With a bandgap of 1.07 eV, Cs2ZnGe3Te8 is a semiconductor.

The accepted value for the bandgap of HfGeTe4 is 0.6 eV.

Bi1.5Sb0.5Te1.7Se1.3 is known to have a bandgap of about 0.24 eV.

Consider Hg3In2Te6, which has a bandgap of 0.72 eV.